Ca₂MgSi₂O₇ exhibits a band gap of 7.0 eV. Take the band gap of Li0.031Ni0.969O to be 3.84 eV. For LaSO, E_g = 2.56 eV. Take the band gap of V₅O₉ to be 0.2 eV. TiO₂ (rutile) is a semiconductor with a band gap of around 3.0 eV. Another example is Pb₂NbO₂(SeO₃)₂Cl, with a band gap of about 3.67 eV.